Band gap
- C₁₆H₂₂Cl₆F₂N₂Sn: 4.24 eV
- Ti₄AlN₃: 0 eV